GaInO3 is a wide-gap material. Its bandgap is around 3.3 eV. In0.93Ga0.07As is characterized by a bandgap of 0.48 eV. For AgCd2GaSe4, $E_g$ = 1.7 eV. UCoGa5 is a metallic conductor, and has no bandgap. UIrGa has no bandgap: it is a metal. Another example is Ge0.969Ga0.026Mo0.005O2, with a bandgap of 4.6 eV.